For Bi0.6Sb1.4Te3, the forbidden gap is 0.18 eV. It takes around 1.75 eV to lift an electron across the forbidden gap of BiOBr0.125I0.875. For AgSb0.3Bi2.7S5, Eg = 0.6 eV. Bi2InNbO7 is a semiconductor whose forbidden gap is approximately 2.7 eV. Bi2ClIO2 (Eg = 1.86 eV) is a semiconductor. Another example is bismuth telluride chloride (BiTeCl), with a forbidden gap of 0.7 eV. It takes around 2.75 eV to lift an electron across the forbidden gap of bismuthyl bromide (BiOBr). The forbidden gap of Bi2Pt is 0 eV, as it is metallic. What is the forbidden gap of SnBi2S4? It is 0.54 eV. The accepted value for the forbidden gap of PbBi0.4Sb1.6Te4 is 0.16 eV.